RbZn4As3
Band gap: 0.58 eV

RbH
Band gap: 4.91 eV

Rb2PdC2
Band gap: 2.77 eV

RbTaN2
Band gap: 2.5 eV

Rb3Ta2AsS11
Band gap: 2.21 eV

Rb2Gd4Cu4S9
Band gap: 1.94 eV

Rb3Ti3P5O20
Band gap: 3.54 eV

Rb3Cu8S6
Band gap: 0 eV

Rb4Pb(PSe4)2
Band gap: 2.22 eV

RbEr2AsS7
Band gap: 2.42 eV